Laboratory data

[measured] LaCrAsO (P4/nmm, in a G-type pattern): magnetic order = antiferromagnetic
[measured] EuPdSn (Pnma, in a planar helix, by neutron scattering, at low temperature): magnetic order = antiferromagnetic
[measured] IrSnU (P-62m): magnetic order = ferromagnetic
[measured] HoMnO3 (Pnma, of the Mn moments, in an E-type pattern, at low temperature, for Mn): magnetic order = antiferromagnetic